Some typical values of the band gap are 0 eV for V₃Ge₂ and 0 eV for ZrGeTe.